With a gap of 2.23 eV, LaS0.108Se0.892F is a semiconductor. ReSeS exhibits a gap of 1.39 eV.